With a band gap of approximately 1.44 eV, CuBiSCl2 is a semiconductor. The band gap in CuGa0.25In0.75Se2 amounts to 1.13 eV. What is the band gap of CuY3GeS7? It is approximately 2.12 eV. YbInCu4 is metallic, so its band gap is 0 eV. Dicopper oxide (Cu2O) possesses a band gap of 2.1 eV. CaCuO2 has a 1.5 eV band gap. The accepted value for the band gap of CsCuTeS3 is 2.15 eV. It takes around 1.0 eV to lift an electron across the band gap of Cu3AsS3. Copper indium diselenide is known to have a band gap of 1.02 eV. CsCu5S3 is a semiconductor. Its band gap is 1.41 eV.